The conduction band of Hg3Te2UCl6 lies about 2.6 eV above its valence band.

TeY is a metal (E_g = 0 eV).

Lithium indium ditelluride possesses a band gap of 1.5 eV.

What is the band gap of Pt3Te4? It has none, as it is a metal.

Tellurium (Te) has a band gap of 0.33 eV.

LiGa0.55In0.45Te2 is a semiconductor with a band gap of 1.84 eV.

Going from Cu2Ga4Te7 to CuTe2I, the band gap rises from 1.04 eV to 1.2 eV.

How wide is the band gap in neodymium ditelluride? It's 0.48 eV.

Take the band gap of Bi1.1Sb0.9Te2S to be 0.36 eV.